What is the gap of RhW? It has none, as it is a metal.

Sodium tetratungstate (Na2W4O13) ($E_g$ = 3.1 eV) is a wide-gap material.

Pentatungsten trisilicide (W5Si3) has a gap of 0 eV. It is a metal.

The gap of tungsten(IV) sulfide (WS2) (1.35 eV) is narrower than that of Sr2WO5 (4.0 eV).

Bi4MoWO12 possesses a gap of approximately 2.59 eV.

$E_g$(lanthanum tungsten nitride (LaWN3)) = 1.2 eV.

CsNbWO6 possesses a gap of around 3.5 eV.

Going from CsMg0.25W1.75O6 to Gd3WO6Cl3, the gap rises from 3.5 eV to 3.65 eV.